The band gap is 2.06 eV in strontium iron niobate (Sr2FeNbO6), against 1.94 eV in SrNdCuS3. Another example is strontium indate (SrIn2O4), with a band gap of 3.6 eV. Sr(ZnSb)2 possesses a band gap of about 0.27 eV. SrSi2O2N2 is an insulator whose band gap is approximately 5.88 eV. Take the band gap of Cu2SrGeS4 to be about 2.8 eV. The conduction band of strontium thiogallate (SrGa2S4) lies approximately 4.4 eV above its valence band. With a band gap of about 3.9 eV, stannous chloride (SnCl2) is a wide-gap material. Copper manganese tin selenide (Cu2MnSnSe4) has a band gap of 0.88 eV. Consider SnC2(SN)2, which has a band gap of approximately 3.37 eV.